K6CdTe4 has a bandgap of 2.51 eV.

KCu3S2 has a bandgap of 1.46 eV.